Reported measurements

| formula | unit cell, experimental |
|---|---|
| C4H15O12N9 (P-1, 173 K) | 8.87 Å³ per atom |
| GdScO3 (Pnma, orthorhombic perovskite, Pnma setting) | a = 5.745 Å, b = 7.931 Å, c = 5.481 Å |
| C5H9CuNO5 (P-1) | 9.99 Å³ per atom |
| C2H6OSe (P-1, 173 K) | 10.06 Å³ per atom |
| Au0.73Ni0.27Sn4 (Ccce) | a = 6.448 Å, b = 11.606 Å, c = 6.441 Å |
| SrTiO3 (Pm-3m) | a = 3.905 Å, 11.91 Å³ per atom |
| MnIn2O4 (Fd-3m, powder) | a = 9.007 Å |
| H5C5NO2 (P212121, 298 K) | a = 5.339 Å, b = 8.645 Å, c = 11.265 Å, 10.00 Å³ per atom |
| BaSO4 (Pnma) | a = 8.884 Å, b = 5.458 Å, c = 7.153 Å, 14.45 Å³ per atom |
| Ti0.21Hf0.18Zr0.18Nb0.20V0.23 (Im-3m, BCC solid solution) | a = 3.36 Å |
| K3EuSi3H2O10 (Pnma, 293 K) | a = 13.246 Å, b = 13.61 Å, c = 5.944 Å, 14.10 Å³ per atom |
| YbCd2Sb2 (P-3m1) | a = 4.651 Å |
| LiHS (P42/mbc) | a = 7.829 Å, c = 6.143 Å, 15.69 Å³ per atom |
| CeTmO3 (Pnma, powder) | a = 6.035 Å |
| C7H6F6IN (P-1, 90 K) | 12.08 Å³ per atom |
| Fe1.5945Ti0.4055O3 (R-3c) | a = 5.053 Å, c = 13.849 Å |
| C4H8O2N2S (P-1, 173 K) | 9.64 Å³ per atom |
| FeSe2 (Pnnm, 50 K) | a = 4.783 Å, b = 5.777 Å, c = 3.579 Å, 16.48 Å³ per atom |
| Tb6Mg(SiSe7)2 (P63, 297 K) | a = 10.301 Å, c = 5.937 Å |
| RbOs2O6 (Fd-3m, beta-pyrochlore, 300 K) | a = 10.114 Å |
| Cs2IrF6 (P-3m1, 296 K) | a = 6.242 Å, c = 5.008 Å, 18.78 Å³ per atom |
| LaV3O9 (P21/m) | a = 4.949 Å, b = 9.547 Å, c = 7.411 Å |
| Zr3Si2 (P4/mbm, powder) | a = 7.09 Å |
| LaH9S2O12 (P21/c) | 10.25 Å³ per atom |